CeNi has a band gap of 0 eV. It is a metal. K4Ce2Ta10O30 is a semiconductor with a band gap of 2.3 eV. Cu2CeSe3 is a narrow-gap material. Its band gap is approximately 0.22 eV. CeCrGe3 is a metal (E_g = 0 eV).